According to lab measurements, TePb (Fm-3m) has a unit cell of a = 6.157 Å, 29.18 Å³ per atom.
According to lab measurements, CaZn2Sb2 (P-3m1) has a unit cell of a = 4.441 Å, c = 7.464 Å, 25.50 Å³ per atom.